Laboratory data

compound, source, value [A^3/atom]
"SiNi (P213, powder, 300 K): Volume per atom of NiSi in the Pmmn (distorted CuTi-type) phase recovered to ambient pressure (stoichiometric P213 NiSi has 11.4289 A^3 per atom)", experimental, 11.626
"Y (Im-3m): Volume per atom of the Fddd phase of yttrium (oF16), measured under 123 GPa", experimental, 13.92